Pb5Sb4S11's band gap is around 1.32 eV.

Silver sulfite (Ag2SO3) is a wide-gap material whose band gap is 3.31 eV.

InCuSnS4 (E_g = 1.52 eV) is a semiconductor.

MnTa3S6 is a metallic conductor, and has no band gap.

Take the band gap of indium monosulfide (InS) to be 1.9 eV.

The band gap in cobalt antimony sulfide (CoSbS) amounts to around 0.69 eV.